Consider Bi3SbO7, which has a bandgap of approximately 2.71 eV.

Antimony selenoiodide (SbSeI)'s bandgap is 1.7 eV.